Some typical values of the band gap are 3.5 eV for CsMg0.25W1.75O6, 3.2 eV for Cu₂MgSiS₄, 2.38 eV for Zn0.51Mn0.49Ga2Se4, 0.4 eV for Yb(MnSb)₂, 0.26 eV for MnO₂ (β), 2.52 eV for Zn0.25Mn0.75Ga2Se4, 0 eV for MnPt, 3.44 eV for CaMnGe₂O₆, 2.98 eV for Cs₄MnSb₂Cl₁₂ and 2.0 eV for MnZnTe₂.